CsPb2Cl1.77Br3.23 is a wide-gap material whose gap is around 3.91 eV. CsAgCl2's gap is 4.17 eV. C16H24Cl4CuN2 has a gap of around 2.53 eV. For Cs2In2Cl6, E_g = 3.0 eV. BiOCl is characterized by a gap of approximately 3.22 eV. For Hg3S2Cl2, E_g = 2.56 eV. LiCl possesses a gap of about 9.4 eV. RbPb2Cl5's gap is around 4.83 eV. The gap of CrOCl is approximately 2.8 eV. How wide is the gap in Cs2PbI2Cl2? It's 3.04 eV.